The band gap of rubidium lanthanum tantalate is around 3.88 eV. TaFe2 has a band gap of 0 eV. It is a metal. Take the band gap of Sr1.3Pb0.7GeSe4 to be 1.65 eV. Consider Sr2GaO3CuS, which has a band gap of 2.43 eV. What is the band gap of Sr2CaMoO6? It is approximately 2.7 eV. Sr(ZnN)2 is a semiconductor with a band gap of 1.6 eV. With a band gap of approximately 2.05 eV, SrCdSnS4 is a semiconductor. The band gap is 2.9 eV in Sr3Sc2Cu2Se2O5, against 0.27 eV in Sr(ZnSb)2. SrNi2Ge2 is metallic, so its band gap is 0 eV.